Band gap
- La₂Te₃: 1.4 eV
- La₂SnSe₅: 1.65 eV
- LaRuSn₃: 0 eV
- La₂Sn₂O₇: 4.5 eV
- LaErS₃: 1.6 eV
- LaOI: 4.82 eV
- La₃Pt₄: 0 eV
- LaTaON₂: 2.0 eV
- LaPdSi₃: 0 eV
- LaAlO₃: 5.6 eV